Measured properties

compound, source, value [%]
"NbCo2 (Fd-3m, powder): Total vacancy concentration (vacancies per atom) in Nb-deficient C15 NbCo2 (31.3 at.% Nb) quenched from 1000 °C, taken as (X-ray density minus bulk density)/bulk density, so positive means vacancies; zero within the accuracy of about 0.08%, so the Nb deficit is taken up by Co antisite atoms and not by Nb vacancies", lab-measured, 0.02
"AlAs (F-43m): Decrease in volume of AlAs on transforming from zinc blende to the NiAs structure, at 7 GPa (positive means the volume shrinks), ±1 %", lab-measured, 17
"LiBr (Fm-3m, film): Shortening of the nearest-neighbour Li-Br distance when LiBr changes from rocksalt to the metastable wurtzite structure, relative to rocksalt (positive means shorter in wurtzite)", lab-measured, 8
"Rh (Fm-3m, surface, (100) face, fcc): clean surface, change of first interlayer spacing d12 relative to bulk 1.902 A", lab-measured, 1
"CuBr2 (C2/m, powder, 295 K): Contraction of the a axis (C2/m, across the chains) under hydrostatic pressure, from ambient pressure to 10.2 GPa at room temperature (positive means shorter)", lab-measured, 10.9
"BaS (Fm-3m): Volume decrease of BaS at the rock-salt (B1) to CsCl (B2) transition at 6.5 GPa, in percent of the B1 volume at that pressure (positive means B2 is smaller; V/V0 falls from 0.896 to 0.773)", lab-measured, 13.7
"Mo3Os (Pm-3n, polycrystal): Relative increase of the cubic lattice constant of Mo3Os (positive = expansion, from 4.968 Å) after a fast-neutron fluence of 4.9e19 n/cm2 (E > 1 MeV), which creates heavy Mo/Os antisite disorder together with other radiation defects, so it is not the effect of antisites alone", lab-measured, 0.16
"Sn (I41/amd, powder, 298 K): Volume decrease on going from β-tin to body-centred tetragonal (I4/mmm) tin at the transition, 92 kbar and 25 °C (±0.2); positive means the I4/mmm phase is denser", lab-measured, 1.1
"Si (Fd-3m, film): Excess of the elastic constant C11 of Si_n/Ge_n superlattices (equal numbers of Si and Ge planes) over the continuum-elasticity value from bulk Si and Ge constants; positive means the superlattice is stiffer", lab-measured, 13
"MnCr2O4 (Fd-3m, film, 55 nm, 20 K): Size of the strain-induced anisotropic part of the Mn and Cr L-edge X-ray magnetic circular dichroism, as a percentage of the isotropic part (approximate; zero for an unstrained cubic crystal), in a (001) MnCr2O4 film under about 0.9% compressive biaxial strain (strain -0.9%, tensile positive), at 20 K in 0.5 T. It is a spectral anisotropy, not a change in the saturation moment", lab-measured, 10
V2O3 (R-3c): Decrease in volume on heating through the first-order transition from the antiferromagnetic insulator (monoclinic) to the paramagnetic metal (corundum structure); positive means the antiferromagnetic phase has the larger volume, lab-measured, 1.4
BeTe (F-43m): Volume decrease of BeTe at its pressure-induced transition from zinc blende to the NiAs structure (positive means the volume shrinks), lab-measured, 11.5
"GeTe (R3m): Softening of the mainly shear elastic constants of rhombohedral (R3m) GeTe relative to the cubic rocksalt phase extrapolated from high temperature, nearly constant value well below the 625 K transition (approximate; positive means the rhombohedral phase is softer)", lab-measured, 30
"Sn (I41/amd): Volume change when β-Sn transforms to diamond-structure α-Sn on cooling below 13.5 °C at ambient pressure, relative to β-Sn (positive = expansion)", lab-measured, 27
"GeTe (R3m, powder): Approximate total relative change of the hexagonal c lattice constant on warming from 25 K to 300 K in rhombohedral GeTe with 50% of the Te replaced by Se; negative means c shrinks on warming (about -0.1% in pure GeTe)", lab-measured, -0.25
"Bi2Se3 (R-3m, surface, (0001) face, tetradymite, rhombohedral): change of top Se-Bi interlayer spacing d12 relative to bulk (laboratory data)", lab-measured, 2.7